Hg3TaF6 is a metal ($E_g$ = 0 eV).

BiB2O4F ($E_g$ = 4.43 eV) is a wide-gap material.